Cu₂BaGeSe₄ is a semiconductor with a forbidden gap of approximately 1.88 eV.

CeCoGe₂ is a metallic conductor, and has no forbidden gap.

Ge0.8Si0.2 is a semiconductor. Its forbidden gap is approximately 0.86 eV.

BaZnGeSe₄ is a semiconductor. Its forbidden gap is 2.46 eV.